Values from experiment

## Zr (P63/mmc): Hydrostatic pressure derivative dC11/dP of the adiabatic elastic constant C11 of hcp Zr, linear up to 4.7 kbar (positive = stiffens under compression)
Experimental results
value: 3.93 GPa/GPa

## Mg2GeO4 (Fd-3m, polycrystal): Pressure derivative dK/dP of the bulk modulus of Mg2GeO4 spinel under hydrostatic pressure up to 3 GPa (positive: stiffens on compression)
Experimental results
value: 4.1 GPa/GPa

## Co (P63/mmc, 300 K): Hydrostatic pressure derivative dC12/dP of hcp Co, linear fit up to 39 GPa, with C12 derived from the measured C11 and C66 (positive: stiffens under compression; uncertainty 0.4)
Experimental results
value: 3 GPa/GPa

## SnO2 (P42/mnm): Hydrostatic pressure derivative of the elastic constant C44, dC44/dP at zero pressure, from data up to 14.6 GPa (positive: stiffens under compression)
Experimental results
value: 0.6 GPa/GPa